PdGa5 has an energy gap of 0 eV. It is a metal.

PdMn is metallic, so its energy gap is 0 eV.

PdSb2 is a metal, with no energy gap.

For Ce2PdIn8, the energy gap is zero.

K2PdCl4 (Eg = 1.83 eV) is a semiconductor.

SrPd2Ge2 is a metallic conductor, and has no energy gap.